{"formula": "UO2 (Fm-3m, film, 20.6 nm, 5 K): Field-induced (not ordered) total moment per U atom at 17 T and 5 K, field along [001], by XMCD, in a 20.6 nm (001) film strained -0.05% in plane (nearly unstrained) and -0.29% out of plane. M(H) is linear, with no ferromagnetism; the authors find the response independent of substrate strain", "source": "lab-measured", "value [1e-3 muB per U]": 301}